| Crystal | Band gap (eV) |
|---|---|
| hafnium disilicide | 0 |
| hafnium trialuminide (HfAl3) | 0 |
| Hg3AsSe4I | 2.13 |
| Hg3Te2I2 | 1.93 |
| Cs2HgSn3Se8 | 1.96 |
| Cs2HgSe2(H2O)2 | 2.4 |
| KHgSbSe3 | 1.85 |
| Hg0.8Cd0.2Te | 0.17 |
| Hg4BiS2Cl5 | 2.52 |
| Cd4HgTe5 | 1.05 |